Cs2In2Cl6 has a band gap of around 3.0 eV. Ce3Cl(SiS4)2 has a 2.77 eV band gap.